As measured, TaC (Fm-3m, polycrystal, 98.3% dense, 298 to 2273 K) is found to have a linear thermal expansion coefficient of 7.08 10⁻⁶/K. As measured, MgAgSb (I-4c2, 300 to 573 K) is found to have a linear thermal expansion coefficient of 21 10⁻⁶/K. Na2O2 (P-62m, powder, in the basal plane, 295 to 673 K) was studied experimentally, and its linear thermal expansion coefficient equals 29.8 10⁻⁶/K. Na3H(SO4)2 (P21/c, powder, 298 to 523 K) was studied experimentally, and its linear thermal expansion coefficient equals 27.3 10⁻⁶/K. Al1.977Fe0.028Si0.995O5 (Pnma, along a, 273 K) was studied experimentally, and its linear thermal expansion coefficient equals 7.7 10⁻⁶/K. As measured, Al1.99Fe0.01SiO5 (P-1, along c, 301 to 1273 K) is found to have a linear thermal expansion coefficient of 9.4 10⁻⁶/K. As measured, BaGa2GeSe6 (R3, along c, 300 K) is found to have a linear thermal expansion coefficient of 3.84 10⁻⁶/K. As measured, ZrSiO4 (I41/amd, powder, along c, 298 K) is found to have a linear thermal expansion coefficient of 4.9 10⁻⁶/K. Be2.91Li0.09Al1.94Fe0.06Na0.01Si6O18 (P6/mcc, along c, 298 to 1038 K) was studied experimentally, and its linear thermal expansion coefficient equals 1.168 10⁻⁶/K. ZrB2 (P6/mmm, along c, 300 to 1073 K) was studied experimentally, and its linear thermal expansion coefficient equals 6.93 10⁻⁶/K. As measured, Pt0.678Rh0.322 (Fm-3m, 293 K) is found to have a linear thermal expansion coefficient of 8.773 10⁻⁶/K. As measured, Al2TiO5 (Cmcm, pseudobrookite, (Cmcm setting, along b, 295 to 873 K) is found to have a linear thermal expansion coefficient of 9.8 10⁻⁶/K. Ge (Fd-3m, 295 K) was studied experimentally, and its linear thermal expansion coefficient equals 5.9 10⁻⁶/K. Lu2O3 (Ia-3, 273 to 1573 K) was studied experimentally, and its linear thermal expansion coefficient equals 8.2 10⁻⁶/K. As measured, Ir3Si2 (P63/mmc, powder, in the basal plane, 298 to 1373 K) is found to have a linear thermal expansion coefficient of 7.6 10⁻⁶/K. ZrSiO4 (I41/amd, powder, in the basal plane, 298 K) was studied experimentally, and its linear thermal expansion coefficient equals 2.6 10⁻⁶/K. As measured, MgH22SO15 (P-1, powder, 250 K) is found to have a linear thermal expansion coefficient of 24 10⁻⁶/K. SmVO4 (I41/amd, powder, along c, 303 to 1173 K) was studied experimentally, and its linear thermal expansion coefficient equals 10.29 10⁻⁶/K. TiB2 (P6/mmm, powder, along c, 300 K) was studied experimentally, and its linear thermal expansion coefficient equals 8.5 10⁻⁶/K. As measured, SiO2 (P3221, along c, at 293 K, from an analysis of published data) is found to have a linear thermal expansion coefficient of 7.43 10⁻⁶/K. Co0.6Ni0.4Zr2 (I4/mcm, along c, 303 to 573 K) was studied experimentally, and its linear thermal expansion coefficient equals -1 10⁻⁶/K. As measured, MgSiO3 (R-3, 298 to 876 K) is found to have a linear thermal expansion coefficient of 8.13 10⁻⁶/K. As measured, Ga2O3 (R-3c, along c, 273 K) is found to have a linear thermal expansion coefficient of 9.347 10⁻⁶/K. As measured, Lu (P63/mmc, in the basal plane, 295 K) is found to have a linear thermal expansion coefficient of 4.8 10⁻⁶/K.